Cs2NaLa0.995Ce0.005Br6
Band gap: 5.95 eV

CeMg3
Band gap: 0 eV

CeZn3P3
Band gap: 0.37 eV

cerium dicarbide (CeC2)
Band gap: 0 eV